Measured properties

## BaPt4Ge12 (Im-3, polycrystal, calorimetric)
Experimental results
Debye temperature: 209 K

## CrSb2 (Pnnm, orthorhombic marcasite, calorimetric)
Experimental results
Debye temperature: 281 K